Ca2Si5N8 is a wide-gap material with a band gap of 4.96 eV. Ca5Mg4(VO4)6 exhibits a band gap of 2.59 eV. Going from Ca6SiGeO2 to CaSe, the band gap rises from 0.84 eV to 3.85 eV. ZnCaOS is a wide-gap material with a band gap of 3.7 eV. The accepted value for the band gap of Pb0.4Ca0.3Sr0.3MoO4 is around 3.4 eV.